| Material | Band gap (eV) |
|---|---|
| CdTiO3 | 2.8 |
| Bi4B2O9 | 3.02 |
| LaRhO3 | 1.6 |
| BaNbO(IO3)5 | 3.64 |
| BiOBr0.875I0.125 | 2.0 |
| Y4AlSiNO8 | 4.56 |